Hf0.75Nb0.25 has no band gap: it is a metal. NiHf2 has a band gap of 0 eV. It is a metal. Consider HfS1.36Se0.64, which has a band gap of 1.66 eV. NaHfCuSe3 exhibits a band gap of around 1.3 eV. HfZr2 is a metal, with no band gap. HfS1.66Se0.34 is known to have a band gap of 1.73 eV.